The band gap in Ba2MgMoO6 amounts to 2.7 eV.

BaGeOS2's band gap is 4.43 eV.

What is the band gap of Ba3N? It has none, as it is a metal.

BaNi2P2 has no band gap: it is a metal.